CsZnErTe3 is a semiconductor whose gap is 2.12 eV. Nickel ditelluride is a metal ($E_g$ = 0 eV). Tl5Te3 is a metal ($E_g$ = 0 eV). It takes 0.77 eV to lift an electron across the gap of AuIn5Te8. For BiCuTeO, $E_g$ = 0.4 eV. $E_g$(Co2Ge3Te3) = 0.77 eV. TaPdTe5 is metallic, so its gap is 0 eV. Another example is Zn3Ga2Te6, with a gap of 1.53 eV. With a gap of about 2.26 eV, K2Cd3Te4 is a semiconductor. Bi2Te1.584S1.416 possesses a gap of around 0.2 eV.